Consider HoNi0.92Sb, which has a bandgap of 0.15 eV. For ErNi2B2C, the bandgap is zero. NpNiSi2 is a metal (E_g = 0 eV). The valence and conduction bands of NiAl2O4 are separated by approximately 3.34 eV.